| Crystal | $E_g$ (eV) |
|---|---|
| Tl2Hg3Te4 | 0.9 |
| Pb0.93Sn0.07Te | 0.16 |
| Ge30P16Te8 | 0.62 |
| BeTe | 2.8 |
| CdSe0.4Te0.6 | 1.4 |
| Ag2SnTe3 | 0.08 |